{"formula": "GdFe10V2 (I4/mmm)", "source": "lab-measured", "unit cell": "a = 8.517 Å, c = 4.774 Å"}
{"formula": "Ti4Al2CN (P63/mmc)", "source": "lab-measured", "unit cell": "a = 3.021 Å, c = 13.61 Å"}